| Material | Eg (eV) |
|---|---|
| VN0.80 | 0 |
| SrLiAl3N4 | 4.7 |
| HfN | 0 |
| C16H22Cl6F2N2Sn | 4.24 |
| Si2Al4O4N4 | 5.0 |
| Zn2PN3 | 3.7 |